Values from experiment

- LaGaO3 (R-3c): Rise of the first-order orthorhombic (Pbnm) to rhombohedral (R-3c) transition temperature of LaGaO3 per mol% of La replaced by Nd, linear from 150 degC in the undoped crystal; positive means Nd destabilises the rhombohedral phase relative to the orthorhombic one: value (measured) 20.5 K per mol% Nd